{"formula": "Sn0.95B0.05O2 (P42/mnm, nanostructure)", "source": "measured", "unit cell": "a = 4.76 Å, c = 3.19 Å"}
{"formula": "Na3NbO4 (C2/m, 300 K)", "source": "measured", "unit cell": "12.3 Å³ per atom"}
{"formula": "KH (Fm-3m, powder, 293 K)", "source": "measured", "unit cell": "a = 5.7 Å"}
{"formula": "Li4H3BrO3 (P21/m)", "source": "measured", "unit cell": "12.2 Å³ per atom"}
{"formula": "La3(B3Ru4)2 (Fmmm, 295 K)", "source": "measured", "unit cell": "a = 5.56 Å, b = 9.8 Å, c = 17.55 Å"}
{"formula": "GdAuPb (F-43m)", "source": "measured", "unit cell": "a = 6.78 Å"}
{"formula": "Cs2ThCl6 (P-3m1)", "source": "measured", "unit cell": "a = 7.61 Å, c = 6.04 Å, 33.7 Å³ per atom"}
{"formula": "PrMn2Si2 (I4/mmm)", "source": "measured", "unit cell": "a = 4.02 Å, c = 10.55 Å, 17.0 Å³ per atom"}
{"formula": "Fe2TeO6 (P42/mnm, powder)", "source": "measured", "unit cell": "a = 4.6 Å, c = 9.08 Å"}
{"formula": "ErNi3Al9 (R32, 293 K)", "source": "measured", "unit cell": "a = 7.27 Å, c = 27.35 Å"}
{"formula": "Fe (Im-3m)", "source": "measured", "unit cell": "a = 2.86 Å, 11.7 Å³ per atom"}
{"formula": "Li2H2SO5 (P21)", "source": "measured", "unit cell": "a = 5.46 Å, b = 4.87 Å, c = 8.18 Å"}
{"formula": "ScBrO (Pmmn, 293 K)", "source": "measured", "unit cell": "a = 3.55 Å, b = 3.95 Å, c = 8.7 Å, 20.4 Å³ per atom"}
{"formula": "CsAgICl (Cmcm)", "source": "measured", "unit cell": "a = 4.83 Å, b = 15.67 Å, c = 7.64 Å"}
{"formula": "Cs3HgBr5 (Pnma)", "source": "measured", "unit cell": "a = 9.33 Å, b = 11.15 Å, c = 14 Å, 40.5 Å³ per atom"}
{"formula": "CsB3O2NH2 (P-421m)", "source": "measured", "unit cell": "a = 10.07 Å, c = 11.01 Å, 15.5 Å³ per atom"}
{"formula": "Zn2V2O7 (C2/c, powder, alpha, monoclinic, 300 K)", "source": "measured", "unit cell": "a = 7.43 Å, b = 8.33 Å, c = 10.09 Å"}
{"formula": "La3Ni2B2N3 (I4/mmm)", "source": "measured", "unit cell": "a = 3.73 Å, c = 20.56 Å, 14.3 Å³ per atom"}
{"formula": "YSn1.14Ge0.86 (Cmcm, 120 K)", "source": "measured", "unit cell": "a = 4.25 Å, b = 16.3 Å, c = 4.06 Å"}
{"formula": "Cu2P2O7 (C2/m)", "source": "measured", "unit cell": "10.9 Å³ per atom"}
{"formula": "CoCr2O4 (Fd-3m, ceramic, cubic spinel)", "source": "measured", "unit cell": "a = 8.33 Å"}
{"formula": "Mg0.98Ni1.02SiO4 (Pnma, 295 K)", "source": "measured", "unit cell": "a = 10.18 Å"}
{"formula": "B5W2 (R-3m)", "source": "measured", "unit cell": "a = 3.01 Å, c = 20.93 Å, 7.8 Å³ per atom"}
{"formula": "Mg4Rh7As6 (Im-3m)", "source": "measured", "unit cell": "a = 8.07 Å"}